Take the gap of cesium nickel chloride to be about 3.51 eV. Potassium chloride (E_g = 8.5 eV) is an insulator. Cs2SnCl2.97Br3.03's gap is around 3.59 eV. RbPb₂Cl₅ is a wide-gap material with a gap of about 4.83 eV.